Some typical values of the bandgap are 2.5 eV for CsTl0.9Cl3 and 8.3 eV for cesium chloride.